Reported measurements

Experiment gives Co0.02Fe0.98Si (P213) a unit cell of a = 4.487 Å.
Experiment gives BaYFe2O5 (P4/mmm) a unit cell of a = 3.925 Å, c = 7.568 Å, 12.95 Å³ per atom.
Experiment gives C8H5Br3FNO (P-1, 296 K) a unit cell of 14.17 Å³ per atom.
Experiment gives RbLiCrO4 (P31c, 293 K) a unit cell of a = 5.402 Å, c = 9.175 Å.